Reported measurements

Ir2Sn3Se3 (R-3, powder, trigonally distorted skutterudite, 300 K) was studied experimentally, and its unit cell equals a = 8.956 Å. Nb3Au (Pm-3n) was studied experimentally, and its unit cell equals a = 5.208 Å, 17.66 Å³ per atom. RbSnF3 (P21/c, 296 K) was studied experimentally, and its unit cell equals 20.64 Å³ per atom. As measured, Nb0.93Ni0.07B2 (P6/mmm) is found to have a unit cell of a = 3.09 Å, c = 3.225 Å. C12H12Br2Cl2CuN2 (P-1, 111 K) was studied experimentally, and its unit cell equals 12.40 Å³ per atom. Cs2CdSe2O6 (R-3m, 298 K) was studied experimentally, and its unit cell equals a = 5.825 Å, c = 20.801 Å, 18.52 Å³ per atom. As measured, YbRu2Ge2 (I4/mmm) is found to have a unit cell of a = 4.212 Å, c = 9.755 Å. NaC3O6N4H5 (P21/c, 150 K) was studied experimentally, and its unit cell equals 10.30 Å³ per atom. As measured, KNbS2 (P63/mmc) is found to have a unit cell of a = 3.345 Å, c = 16.22 Å, 19.65 Å³ per atom. As measured, SrCu0.975Co0.025O2 (Cmcm) is found to have a unit cell of a = 3.574 Å, b = 16.335 Å, c = 3.91 Å. As measured, Fe2VAl0.94 (Fm-3m, 50 K) is found to have a unit cell of a = 5.751 Å. As measured, ZrTl2PbSe4 (C2/c, 296 K) is found to have a unit cell of 27.93 Å³ per atom. As measured, C5H6ON2S (P21/c, 295 K) is found to have a unit cell of 10.56 Å³ per atom. As measured, Mo6.92Ir1.08 (Im-3m) is found to have a unit cell of a = 3.14 Å. C9H5ClN2O2 (P-1, 293 K) was studied experimentally, and its unit cell equals 10.88 Å³ per atom. As measured, SiPt (Pnma) is found to have a unit cell of c = 5.916 Å.